Values from experiment

Task: give the experimental result for PbSe (Fm-3m, from a linear fit shared with its tin alloys, from 77 to 300 K, by optical transmission, on a single-crystal film).
Answer: temperature slope of the gap 0.45 meV/K